For CsLi0.2W1.8O6, Eg = 3.5 eV. How wide is the forbidden gap in NbO2F? It's around 3.2 eV. The forbidden gap of Sr2NiWO6 is 3.17 eV. Pb2Se2O7 (Eg = 3.49 eV) is a wide-gap material. What is the forbidden gap of KVO3? It is around 3.1 eV. What is the forbidden gap of Sr2ZnCu2(SO)2? It is 2.7 eV. Gd2MoO6 possesses a forbidden gap of approximately 3.28 eV. It takes around 2.5 eV to lift an electron across the forbidden gap of FeCr2O4. The forbidden gap is 3.5 eV in Mn4Ta2O9, against 2.72 eV in Pb3Nb2O8.